| Material | $E_g$ (eV) |
|---|---|
| Pt2SnU2 | 0 |
| Tl2Pt3 | 0 |
| Pb4Pt | 0 |
| PtS | 0.64 |
| Pt3Y7 | 0 |
| UPt2Ge2 | 0 |